Some typical values of the band-gap energy are 0.22 eV for InTe and 0.23 eV for Cd0.2995Hg0.7005Te.